| Compound | Band-gap energy (eV) |
|---|---|
| BaZr0.96Fe0.04O3 | 3.4 |
| CsBa₂SnS₄Cl | 2.6 |
| Ba2As1.25Sb0.75S5 | 1.82 |
| Ba₂GaSe₄ | 1.63 |
| BaZn(TeO₃)Cl₂ | 4.48 |
| BaIrO₃ | 0.15 |
| BaMn₂As₂ | 0.86 |
| BaRu₂As₂ | 0 |
| BaPb0.75Bi0.25O3 | 0 |
| BaBrI | 5.58 |